Experimental results

Be22W (Fd-3m, McMillan) by measurement -> electron–phonon coupling constant 0.47
BaPt4Ge12 (Im-3, polycrystal, McMillan) by measurement -> electron–phonon coupling constant 0.7
Re0.65Mo0.35 (P42/mnm, McMillan) by measurement -> electron–phonon coupling constant 0.63
Sn (I41/amd, McMillan) by measurement -> electron–phonon coupling constant 0.6